MoC0.5B0.5 is a metallic conductor, and has no band gap. AlBMo has no band gap: it is a metal. La₂MoO₆ is a wide-gap material. Its band gap is 3.65 eV. OsMo is metallic, so its band gap is 0 eV. Mo₄P₃ is a metallic conductor, and has no band gap. TlMo₆S₈ has a band gap of 0 eV. It is a metal.